Bandgap
- C18H10Cl2O2S2: 2.08 eV
- KCl: 8.5 eV